Q: What unit cell has been measured for B6O (R-3m, powder, rhombohedral, alpha-boron related, hexagonal setting)?
A: a = 5.385 Å, c = 12.32 Å.

Q: What unit cell has been measured for DyBi (Fm-3m, powder)?
A: a = 6.249 Å.

Q: What unit cell has been measured for CuC6O2N4H4 (P212121, 294 K)?
A: a = 6.407 Å, b = 9.701 Å, c = 12.398 Å, 11.33 Å³ per atom.

Q: What unit cell has been measured for KTl2MoF6 (Fm-3m)?
A: a = 8.977 Å, 18.09 Å³ per atom.